IrCr3 is metallic, so its band gap is 0 eV.

GeHfIr is a metal, with no band gap.

For Ti3Ir, the band gap is zero.

Ir2La is metallic, so its band gap is 0 eV.

It takes 1.9 eV to lift an electron across the band gap of ZrIrSb.

Ir3Th is a metal ($E_g$ = 0 eV).